Table 5. Band gap of some solids
Material	E_g (eV)
Zr₂SC	0
cadmium indium sulfide (CdIn₂S₄)	2.28